Forbidden gap
- CuTe2Br: 1.2 eV
- NbTe4: 0 eV
- AgTe3: 0 eV
- HgIn2Te4: 0.86 eV
- Cd0.2945Hg0.7055Te: 0.22 eV
- TaTe2: 0 eV
- EuGa2Te4: 1.1 eV
- Al2Te3: 2.5 eV
- BaTeO3 (P21/m): 3.7 eV
- Pd5Te: 0 eV